Ba3Sc1.5In0.5O5Cu2S2
Band gap: 2.8 eV

Ba8Sn4S15
Band gap: 2.31 eV

Ba2MgMoO6
Band gap: 2.7 eV

barium difluoride (BaF2)
Band gap: 10.59 eV

Ba2YGaTe5
Band gap: 1.08 eV

BaPt2Sb2
Band gap: 0 eV